formula	value (measured) [muB]
CoGeO3 (C2/c): Size of the ordered moment (spin plus orbital) per Co atom on the Co2 site in the field-induced 1/3-plateau state of monoclinic CoGeO3 (6.5 T along c, every third plane of Co chains reversed, k = (1,1/3,0))	4.24
InSb (F-43m, film, 10 K): Saturation magnetic moment per Fe atom at 10 K in InSb with 11% of the In replaced by Fe	3.22
Cr (Im-3m): Localized moment per Fe atom dissolved in antiferromagnetic Cr at low temperature, from high-field magnetization of Cr-rich Cr-Fe alloys	1.5
Fe (Im-3m): Local magnetic moment on a dilute substitutional Mo atom in bcc iron, of limited accuracy (negative means antiparallel to the Fe moments)	-0.7
CoGeO3 (C2/c): Size of the ordered moment per Co atom on the Co1 (zigzag chain) site in the field-induced 1/3-plateau state of monoclinic CoGeO3 (6.5 T along c, every third plane of Co chains reversed, k = (1,1/3,0))	2.85
Mn3Sn (P63/mmc, powder, 300 K): Ordered moment per Mn atom in the non-collinear inverse triangular (120°) antiferromagnetic state at 300 K	2.32
MnPd3 (I4/mmm, powder): Ordered moment per Mn atom (uncertainty 0.2) in antiferromagnetic MnPd3, below its ordering temperature of 170 K	4
VPO4 (Cmcm, powder, 2 K): Ordered moment per V atom (magnitude, uncertainty 0.1) in the low-temperature commensurate antiferromagnetic state: propagation vector (1/2 0 0), spins antiparallel both within and between the V chains that run along c, moments parallel to b	0.8
Mn3Sn (P63/mmc, powder, 5 K): Ferromagnetic (c-axis) component of the ordered moment per Mn/Fe atom, averaged over the site, at 5 K in canted Mn2FeSn (one third of the Mn replaced by Fe)	1.4
Na2Mn3Cl8 (R-3m, powder, 0.3 K): Ordered moment per Mn atom at 0.3 K in the incommensurate antiferromagnetic ground state, refined as a cycloid with spins in the ab plane and q = (0.328, 0.212, 3/2)	4.77
Sr(MnAs)2 (P-3m1, 5 K): Ordered moment per Mn atom at 5 K in the collinear Néel antiferromagnetic state of SrMn2As2 (moments in the ab plane, antiparallel from one Mn plane to the next, magnetic cell equal to the chemical cell); uncertainty 0.2 muB	3.6
Fe2As (P4/nmm): Size of the ordered moment per atom on the Fe site with the larger moment, in the antiferromagnetic ground state (ferromagnetic Fe trilayers alternating in sign along c); temperature not given in the source	2.05